| Compound | Eg (eV) |
|---|---|
| Pb14As6S23 | 1.38 |
| Na2MgPb | 0 |